Measured properties

| composition | value [muB per Co atom], measured |
|---|---|
| Pd (Fm-3m): Total ferromagnetic saturation moment per Co atom, including the moment induced on Pd, in Pd with 1 at.% Co | 8.9 |
| Fe5SiB2 (I4/mcm, polycrystal, 5 K): Apparent ordered moment per Co atom in Fe4CoSiB2 (one Fe in five replaced by Co), inferred from the measured 20% fall in saturation magnetization at 5 K on the assumption that the mean Fe moment stays as in Fe5SiB2; not a site-resolved measurement | 0 |
| Pt (Fm-3m): Total (giant) magnetic moment per Co atom dissolved in Pt, including the polarisation induced in the surrounding Pt, for Co contents of about 2 at.% and above | 3.6 |
| Cu2O (Pn-3m, film): Net magnetic moment per Co atom in a Cu2O film with 5% of the Cu replaced by Co and codoped with 0.5% Al, which is ferromagnetic at room temperature (the film with Co alone was spin-glass-like, not ferromagnetic) | 0.44 |
| LaCo2 (Fd-3m): Upper limit on the ordered moment per Co atom in the weakly ferromagnetic ground state of cubic Laves LaCo2 (Co spins parallel, easy axis [111]); the moment is nonzero but below this value | 0.1 |